| Material | Bandgap (eV) |
|---|---|
| sodium metastannate (Na2SnO3) | 4.2 |
| Tl4Sn5S12 | 1.51 |
| CdTl2SnSe4 | 1.39 |
| Na4SnSe4 | 2.17 |